The bandgap is 2.95 eV for Sr2ScO3CuSe and 0.6 eV for CeSbSe2O.